Table 9. Band-gap energy of some solids
Material	E_g (eV)
Zn0.97Cd0.03Se	2.66
Eu₂ZnGe₂S₆O	2.35
Li0.9Zn0.1Ge1.9Ga0.1N3	3.72
Cu1.93Zn0.98Si1.03Se4	2.22
KZn₂BO₃Br₂	5.93
ZnCd₂Se₃	1.99